CdTe (F-43m): Varshni coefficient alpha of the band gap of vanadium-doped CdTe (positive means the gap shrinks on heating; beta = 184.5 K, fit valid up to about 250 K), larger than the 4.357 x 10^-4 eV/K (beta = 183.4 K) of undoped CdTe in the same study | measured | value 4.635 10^-4 eV/K